PuB2C
Bandgap: 0 eV

RbPbCO3F
Bandgap: 4.1 eV

Y2C
Bandgap: 0 eV

Ta2C
Bandgap: 0 eV

Gd2CCl2
Bandgap: 0.39 eV

ThC2
Bandgap: 0 eV